With a band gap of approximately 1.7 eV, AgBi(PS3)2 is a semiconductor.

The band gap is 2.0 eV in K2Ag2GeSe4, against 1.55 eV in Cs2FeAgCl6.

How wide is the band gap in Ag0.5Ga0.5Ge0.5Se2? It's around 1.86 eV.